Values from experiment

NaYbO2 (Fm-3m) by measurement -> unit cell a = 4.73 Å
FeSe2 (Pnnm) by measurement -> unit cell a = 4.801 Å, b = 5.787 Å, c = 3.586 Å